According to lab measurements, Na3NpH2O6 (Fdd2, 100 K) has a unit cell of a = 5.953 Å, b = 20.079 Å, c = 10.206 Å, 12.71 Å³ per atom.
In the laboratory, CaC6O5N2H4 (P21/c, 298 K) shows a unit cell of 11.04 Å³ per atom.
According to lab measurements, BaV13O18 (R-3) has a unit cell of a = 12.629 Å, c = 7.012 Å, 10.09 Å³ per atom.
In the laboratory, MoP4 (C2/c, 293 K) shows a unit cell of a = 5.313 Å, b = 11.159 Å, c = 5.834 Å.
According to lab measurements, CeS2 (Pnma) has a unit cell of a = 8.103 Å, b = 16.221 Å, c = 4.093 Å, 22.42 Å³ per atom.
According to lab measurements, Tl4S3 (P21/c) has a unit cell of 27.92 Å³ per atom.
In the laboratory, Nd4Se3O4 (Amm2, 293 K) shows a unit cell of a = 8.457 Å, b = 3.988 Å, c = 12.825 Å, 19.66 Å³ per atom.
In the laboratory, Mn(BW)2 (P4/mbm) shows a unit cell of a = 5.786 Å, c = 3.16 Å.
According to lab measurements, FeCr2Te4 (C2/m, 300 K) has a unit cell of b = 3.938 Å.
In the laboratory, Cu3PS4 (Pmn21, film) shows a unit cell of a = 7.29 Å, b = 6.3 Å, c = 6.06 Å.
According to lab measurements, HoMgPb (I4/mmm, powder, 295 K) has a unit cell of a = 4.395 Å, c = 15.904 Å.
According to lab measurements, SrDy2Al2O7 (I4/mmm) has a unit cell of a = 3.71 Å, c = 19.57 Å.
According to lab measurements, BaCl2 (Fm-3m) has a unit cell of a = 7.34 Å, 32.95 Å³ per atom.
In the laboratory, C11H6ClN3O2 (P-1, 293 K) shows a unit cell of 10.26 Å³ per atom.
According to lab measurements, RbLiCrO4 (P63) has a unit cell of a = 5.463 Å, c = 9.147 Å, 16.89 Å³ per atom.
In the laboratory, AuClO (R-3) shows a unit cell of a = 13.624 Å, c = 6.376 Å, 18.98 Å³ per atom.
In the laboratory, K2SiF6 (Fm-3m, 298 K) shows a unit cell of a = 8.134 Å, 14.95 Å³ per atom.
According to lab measurements, Sr2CoO2Cu2Se2 (I4/mmm, powder) has a unit cell of a = 4.049 Å, c = 18.357 Å.
According to lab measurements, CaMnO3 (Pnma, polycrystal, 97% dense, 295 K) has a unit cell of a = 5.282 Å, b = 7.457 Å, c = 5.27 Å.
According to lab measurements, CaTiSiO5 (P21/c, 300 K) has a unit cell of b = 8.709 Å.
According to lab measurements, Na2CdSn (P63/mmc) has a unit cell of a = 4.99 Å, c = 10.111 Å, 27.25 Å³ per atom.
According to lab measurements, Pr2MgNi2 (P4/mbm) has a unit cell of c = 3.852 Å.
According to lab measurements, CaP2H8C4O10 (P2/c, 85 K) has a unit cell of 10.13 Å³ per atom.
In the laboratory, MnAg4Sb2S6 (P21/c) shows a unit cell of 21.44 Å³ per atom.